{"formula": "B6Co12Tm (R-3m)", "source": "measured", "magnetic order": "ferrimagnetic"}
{"formula": "NbAlNi2 (Fm-3m)", "source": "measured", "magnetic order": "none"}
{"formula": "Cr (Im-3m, body-centred cubic)", "source": "measured", "magnetic order": "antiferromagnetic"}
{"formula": "GdSi2Pt2 (P4/nmm, modulated, with k = (1/3, 1/3, 1/2), by neutron diffraction)", "source": "measured", "magnetic order": "antiferromagnetic"}
{"formula": "CrLaO6Te (P-31c)", "source": "measured", "magnetic order": "antiferromagnetic"}
{"formula": "Mn3B2O6 (Pnnm, on a powder)", "source": "measured", "magnetic order": "antiferromagnetic"}
{"formula": "BaCoSO (Cmcm, orthorhombic, BaZnSO type, 100 K)", "source": "measured", "magnetic order": "antiferromagnetic"}
{"formula": "Pr3Cu4Sn4 (Immm, by neutron diffraction, on a powder)", "source": "measured", "magnetic order": "antiferromagnetic"}
{"formula": "Mn2BO4 (P21/c, monoclinic warwickite)", "source": "measured", "magnetic order": "antiferromagnetic"}
{"formula": "FeBr2 (P-3m1, with ferromagnetic layers stacked antiparallel along c, at low temperature)", "source": "measured", "magnetic order": "antiferromagnetic"}
{"formula": "Ho2CoGa8 (P4/mmm, of the Ho moments, by magnetic susceptibility, on a single crystal, for Ho)", "source": "measured", "magnetic order": "antiferromagnetic"}
{"formula": "Ga3Np (Pm-3m, by magnetisation and Mössbauer measurements, on a polycrystal, at low temperature)", "source": "measured", "magnetic order": "ferromagnetic"}
{"formula": "GdIn (Pm-3m)", "source": "measured", "magnetic order": "antiferromagnetic"}
{"formula": "BaCoS2 (P4/nmm, in a stripe pattern, by neutron diffraction)", "source": "measured", "magnetic order": "antiferromagnetic"}
{"formula": "CaMoO3 (Pnma)", "source": "measured", "magnetic order": "none"}
{"formula": "Mn3Sn (P63/mmc, hexagonal kagome, 300 K)", "source": "measured", "magnetic order": "antiferromagnetic"}
{"formula": "FeHO2 (Pnma, with a magnetic cell the same as the crystal's, at 65 K, by neutron diffraction, on a powder)", "source": "measured", "magnetic order": "antiferromagnetic"}
{"formula": "Fe3P2H16O16 (C2/m, by neutron diffraction)", "source": "measured", "magnetic order": "antiferromagnetic"}
{"formula": "BaVO3 (Pm-3m, above 20 K, by magnetic susceptibility)", "source": "measured", "magnetic order": "none"}
{"formula": "CeMnSi (P4/nmm, of the Mn moments, at 2 K, by neutron diffraction, for Mn)", "source": "measured", "magnetic order": "antiferromagnetic"}
{"formula": "CeSnAu (P63mc, at low temperature)", "source": "measured", "magnetic order": "antiferromagnetic"}
{"formula": "CeSi2 (I41/amd, down to 0.1 K, by heat capacity measurements)", "source": "measured", "magnetic order": "none"}
{"formula": "YbFe2O4 (R-3m, of the Fe moments, by magnetisation measurements, on a single crystal, for Fe)", "source": "measured", "magnetic order": "ferrimagnetic"}
{"formula": "CoSnTb (Pnma, of the Tb moments, in a modulated, noncollinear pattern, by neutron diffraction, at low temperature, for Tb)", "source": "measured", "magnetic order": "antiferromagnetic"}